Mg(ScS2)2 is known to have a forbidden gap of 3.0 eV.

The valence and conduction bands of BaSr2Sc2Cu2S2O5 are separated by about 3.21 eV.

How wide is the forbidden gap in SrZnSnS4? It's 2.83 eV.

The valence and conduction bands of SrEr2S4 are separated by about 3.54 eV.